The accepted value for the band gap of NbO₂ is 0.88 eV.

The band gap of Nb₅Ga₃ is 0 eV, as it is metallic.

What is the band gap of NbMg₂? It has none, as it is a metal.

The band gap in Sr₂GaNbO₆ amounts to approximately 3.8 eV.